- Mo0.33W0.67S2 (P-6m2, 1 layer, photoluminescence): optical gap (experimental) 1.93 eV
- Ag2BiO3 (Pnn2, roughly, at an unstated temperature, by spectroscopic ellipsometry, on a polycrystal): optical gap (experimental) 1.25 eV